Mg3Sb1.4Bi0.6 is a narrow-gap material whose band gap is 0.27 eV. Take the band gap of Cu3SbSe4 to be 0.31 eV.